It takes 2.31 eV to lift an electron across the energy gap of Ba₈Sn₄S₁₅.

ZrSnS₃'s energy gap is 1.16 eV.

What is the energy gap of Nb₃Sn₂? It has none, as it is a metal.

SnS1.76Se0.24 possesses an energy gap of 1.95 eV.